Cs₂Sn₂Br₃I₃ and Pb0.9Cd0.1I2 have band gaps of 1.56 and 2.4 eV, respectively. Take the band gap of zinc iodide (ZnI₂) to be about 4.75 eV. CsIO₂F₂ is characterized by a band gap of approximately 4.5 eV. It takes 1.49 eV to lift an electron across the band gap of iridium triiodide. The accepted value for the band gap of CsNiI₃ is around 1.47 eV.